| Compound | Band-gap energy (eV) |
|---|---|
| Ce3Sb4Au3 | 0.07 |
| MnSb2Se4 | 0.31 |
| NaSbSe2 | 1.3 |
| Y2GdSbO7 | 2.44 |